Laboratory data

compound & method & unit cell \\
\hline
NaH16C6S2NO3 (C2/c, 120 K) & experiment & 9.6 Å³ per atom \\
MgB1.96C0.04 (P6/mmm) & experiment & a = 3.08 Å, c = 3.52 Å \\
BaMnF4 (Cmc21) & experiment & b = 15.1 Å \\
CuC6O4N6H14Cl2 (P21/c, 293 K) & experiment & 9.9 Å³ per atom \\
Ba3NaN (P63/mmc) & experiment & c = 6.98 Å \\
Pr2Ni2Sn (Immm) & experiment & a = 4.44 Å \\
Na0.5Li0.5La0.95Eu0.05MgWO6 (C2/m) & experiment & a = 7.81 Å, b = 7.82 Å, c = 7.89 Å \\
MgRh (Pm-3m, powder) & experiment & a = 3.1 Å \\